Sr2Cu(ClO)2 possesses an energy gap of 2.0 eV.

Zinc hydroxyfluoride (Zn(OH)F) is known to have an energy gap of 3.6 eV.

Yttrium scandium aluminium garnet has a wider energy gap (6.0 eV) than Sr2Co(BO3)2 (3.5 eV).